USbTe is a metal, with no band gap.

The band gap of Cu2Ga4Te7 is approximately 1.04 eV.